In the laboratory, Al2SiO5 (Pnnm, 295 K) shows a unit cell of a = 7.799 Å, b = 7.905 Å, c = 5.559 Å, 10.71 Å³ per atom.

In the laboratory, KMnH2OF4 (C2/c) shows a unit cell of 11.75 Å³ per atom.

According to lab measurements, CsAgO (I4/m) has a unit cell of a = 10.25 Å, c = 6.17 Å, 27.01 Å³ per atom.

In the laboratory, Cs2TiP2O8 (P212121) shows a unit cell of a = 7.275 Å, b = 9.452 Å, c = 13.569 Å, 17.94 Å³ per atom.